- Cs3Bi2Br9 (P-3m1, 300 K): thermal conductivity (experimental) 0.24 W/(m K)
- MnCO3 (R-3c, polycrystal, 97% dense, 304 K): thermal conductivity (experimental) 3.9 W/(m K)
- Pb0.7Sn0.3Te (Fm-3m, subtracted, 295 K): thermal conductivity (experimental) 0.67 W/(m K)
- SnSe (Pnma, polycrystal, 95% dense, 295 K): thermal conductivity (experimental) 1 W/(m K)
- BP (F-43m, 295 K): thermal conductivity (experimental) 490 W/(m K)
- SiO2 (P42/mnm, 295 K): thermal conductivity (experimental) 80 W/(m K)
- ZrIrSb (F-43m, polycrystal, 97% dense, 300 K): thermal conductivity (experimental) 9.5 W/(m K)
- SiC (P63mc, 4-layer polytype, along c, 300 K): thermal conductivity (experimental) 345 W/(m K)